NaF's band gap is 11.5 eV. The accepted value for the band gap of SbF₃ is around 4.3 eV.